What is the band gap of CsBa2Nb3O10? It is around 3.25 eV. Li2Nd2Ti3O10 is a wide-gap material whose band gap is approximately 3.65 eV. The accepted value for the band gap of SrCu2O2 is 3.3 eV. ZnTiO3 is known to have a band gap of about 3.1 eV. NaFe(WO4)2's band gap is around 2.3 eV. What is the band gap of Np? It has none, as it is a metal. Al8Fe4Np is a metal (E_g = 0 eV). NpN has a band gap of 0 eV. It is a metal. Going from HfNiSn to NiNb2O6, the band gap rises from 0.49 eV to 2.2 eV.